Table 2. Band gap of some solids
Material	Eg (eV)
Y0.667Cu3Ti4O12	1.8
Ir2Y3	0
YTiO3	1.0
Pt2Y3	0
YRu2B2C	0
Bi1.5Sb0.5YO4Cl	2.1